| Crystal | Forbidden gap (eV) |
|---|---|
| Na4SnS4 | 3.25 |
| NaYbS2 | 2.7 |